According to lab measurements, Rh0.66Pt0.33 (Fm-3m, fcc solid solution, 300 K) has a bulk modulus of 259 GPa.